Nb2CCl2 has no band gap: it is a metal. The valence and conduction bands of ZnHg3S2Cl4 are separated by 2.65 eV. The valence and conduction bands of Nb3Se5Cl7 are separated by 1.49 eV. Sr3Fe2Cl2O5 possesses a band gap of 2.2 eV. Another example is nickel chloride, with a band gap of 4.7 eV. It takes 2.91 eV to lift an electron across the band gap of Ba4Ge3S9Cl2. Caesium chloride has a 8.3 eV band gap. Vanadium oxymonochloride (VOCl) has a band gap of 2.0 eV. Tungsten dioxydichloride is a semiconductor whose band gap is around 2.8 eV. Rb4CuSb2Cl12 is characterized by a band gap of 0.9 eV.